K2EuGeSe5
Band-gap energy: 1.84 eV

EuZn2Sb2
Band-gap energy: 0.45 eV

Eu2ZnGe2S6O
Band-gap energy: 2.35 eV

europium monoselenide (EuSe)
Band-gap energy: 1.8 eV